Pb0.8Sn0.2S
Bandgap: 1.22 eV

RuS1.90
Bandgap: 1.25 eV

AgHgPS₄
Bandgap: 2.63 eV

Na₈Eu₂(Ge₂S₆)₂
Bandgap: 2.15 eV

SrZnSnS₄
Bandgap: 2.83 eV

K₃Ta₂S₁₁
Bandgap: 2.21 eV